{"formula": "In2O3 (Ia-3, powder, 1273 K): Equilibrium solubility limit of Sn on the In sites of In2O3 in contact with SnO2 at 1000 °C, as Sn/(In+Sn)", "source": "experimental", "value [cation %]": 1.6}